Gap
- Cs₂TeBr₄I₂: 1.73 eV
- Rb2SnBr5.5I0.5: 2.29 eV